NiAs
Bandgap: 0 eV

NpNiSi2
Bandgap: 0 eV

NiS
Bandgap: 0.15 eV

Ni(HO)2
Bandgap: 3.5 eV

Li0.031Ni0.969O
Bandgap: 3.84 eV

YbNi2
Bandgap: 0 eV

Ni3Th7
Bandgap: 0 eV

NiSc2
Bandgap: 0 eV

CeNi
Bandgap: 0 eV

SrNiSn3
Bandgap: 0 eV